Table 6. Forbidden gap of some solids
Material	E_g (eV)
Pd₅B₂	0
P₂Pd₃S₈	2.12